Band-gap energy
- AgMnO₂: 1.43 eV
- Cs₂AgTlBr₆: 0.95 eV
- AgHgAsS₃: 1.9 eV
- AgMg₃: 0 eV